Energy gap
- Cs2MgSn3Se8: 1.92 eV
- caesium bromide: 7.3 eV
- Cs2Au2Br6: 1.6 eV
- Cs2LiVO4: 3.7 eV
- CsGdZnS3: 3.7 eV
- Cs3AuP2Se8: 2.24 eV
- Cs2ZnGe3Te8: 1.07 eV
- CsSnBr0.99Cl2.01: 2.42 eV
- Cs2Ag2SnS4: 2.72 eV
- Cs2SnCl5.11Br0.89: 4.42 eV